When Sr3CaRu2O9 (P21/c, powder) is measured, the unit cell is a = 17.154 Å, b = 5.689 Å, c = 9.863 Å. When Ir0.33Ru0.67 (P63/mmc) is measured, the unit cell is a = 2.716 Å, c = 4.312 Å. When BaTiO3 (P4mm, powder) is measured, the unit cell is a = 3.996 Å, c = 4.029 Å. When KP2Rh2 (I4/mmm) is measured, the unit cell is a = 3.884 Å, c = 12.986 Å, 19.59 Å³ per atom. Researchers measured SmCoO3 (Pm-3m) and found that its unit cell is a = 3.75 Å, 10.55 Å³ per atom. Researchers measured SnPt (P63/mmc) and found that its unit cell is a = 4.103 Å, c = 5.428 Å, 19.78 Å³ per atom. Researchers measured Cu2CdGeSe4 (Pmn21, powder, 295 K) and found that its unit cell is a = 8.051 Å, b = 6.862 Å, c = 6.586 Å. When NiH10C4N2Cl2O2 (P21/c, 150 K) is measured, the unit cell is 11.57 Å³ per atom. When TlPH2O3 (Pna21, 150 K) is measured, the unit cell is a = 6.603 Å, b = 6.785 Å, c = 8.836 Å, 14.14 Å³ per atom. When V2O2.9N0.1 (R-3c, 295 K) is measured, the unit cell is a = 4.954 Å, c = 13.998 Å. When K2PtCl6 (Fm-3m, 100 K) is measured, the unit cell is a = 9.673 Å, 25.14 Å³ per atom. Researchers measured BaLa2ZnO5 (I4/mcm) and found that its unit cell is a = 6.909 Å, c = 11.591 Å, 15.37 Å³ per atom. Researchers measured BaCuSi2O6 (Ibam, powder, low-temperature orthorhombic (average structure), Ibam setting, 13 K) and found that its unit cell is a = 9.951 Å, b = 9.968 Å, c = 22.239 Å. When Lu2BiO2 (I4/mmm, powder) is measured, the unit cell is a = 3.808 Å. When ThNi2Ge2 (I4/mmm, powder) is measured, the unit cell is a = 4.161 Å, c = 9.677 Å. Researchers measured HPd (Fm-3m) and found that its unit cell is a = 4.02 Å, 8.12 Å³ per atom. When Mn2InC10IO10 (P-1) is measured, the unit cell is 17.42 Å³ per atom. Researchers measured K3Nb8O21 (P63/mcm) and found that its unit cell is a = 9.158 Å, c = 12.04 Å, 13.67 Å³ per atom. Researchers measured V3B4 (Immm) and found that its unit cell is a = 2.986 Å, b = 3.03 Å, c = 13.18 Å, 8.52 Å³ per atom. When Na2EuCdSb2 (Pmc21, 170 K) is measured, the unit cell is a = 4.744 Å, b = 9.099 Å, c = 7.977 Å. Researchers measured MoB2 (R-3m) and found that its unit cell is a = 3.01 Å. Researchers measured ErMnO3 (Pnma, powder, 3.6 K) and found that its unit cell is a = 5.792 Å. Researchers measured YbCeSe3 (Cmcm) and found that its unit cell is a = 4.023 Å, b = 13.065 Å, c = 9.885 Å, 25.98 Å³ per atom. When Li2CoPO4F (Pnma, powder, orthorhombic) is measured, the unit cell is a = 10.452 Å, b = 6.391 Å, c = 10.874 Å. When Li3PrBi2 (P-3m1, 200 K) is measured, the unit cell is a = 4.667 Å, c = 7.435 Å, 23.38 Å³ per atom. Researchers measured C3H2NI (P-1, 293 K) and found that its unit cell is 15.73 Å³ per atom. When Ba4Cu3Ge20 (Pm-3n) is measured, the unit cell is a = 10.676 Å, 22.53 Å³ per atom. Researchers measured Ca5P3O12F (P63/m) and found that its unit cell is a = 9.394 Å, c = 6.897 Å, 12.55 Å³ per atom. When CaBHO3 (P21/c) is measured, the unit cell is 10.61 Å³ per atom. When K2IrBr6 (P4/mnc, powder, 140 K) is measured, the unit cell is a = 7.186 Å, c = 10.395 Å. When C4H5O3F3 (P-1, 100 K) is measured, the unit cell is 9.98 Å³ per atom. When CeCuBi2 (P4/nmm) is measured, the unit cell is a = 4.555 Å, c = 9.777 Å.